MgO has a wider band gap (7.8 eV) than Ca5Mg4(VO4)6 (2.59 eV).

The band gap of Mg2In is 0 eV, as it is metallic.

Eu(MgBi)2 is a narrow-gap material with a band gap of around 0.3 eV.

For LaMg3, the band gap is zero.

Another example is Cu2MgSiS4, with a band gap of 3.2 eV.

The band gap in Mg2CoH5 amounts to 2.0 eV.

It takes 2.38 eV to lift an electron across the band gap of MgEr2S4.

With a band gap of approximately 3.7 eV, LiLaMgWO6 is a wide-gap material.

Mg3N2 is a semiconductor. Its band gap is 2.8 eV.